Experiment gives SmMn2Ge2 (I4/mmm, roughly, at 2 K, by vibrating-sample magnetometry, on a single crystal) a net moment of 3.7 μB per formula unit.

Experiments find that CrBr3 (R-3, by SQUID magnetometry, on single crystals) has a net moment of 3 μB per formula unit.

Experiment gives RbNiF3 (P63/mmc, at 4.2 K, from the saturation magnetisation, on a single crystal) a net moment of 0.756 μB per formula unit.

Experiments find that URhGa (P-62m, roughly, along c, at 2 K, by SQUID magnetometry, on a single crystal) has a net moment of 1.1 μB per formula unit.